What is the bandgap of Ba₂FeSbS₅? It is 0.95 eV.

BaFe₂Se₃ is known to have a bandgap of 0.25 eV.

Fe1.4Ga0.6O3 is known to have a bandgap of approximately 2.46 eV.

For Fe₅Si₃, the bandgap is zero.

With a bandgap of 0.1 eV, FeS is a narrow-gap material.

PbFe₂Te₄ is a semiconductor whose bandgap is 0.55 eV.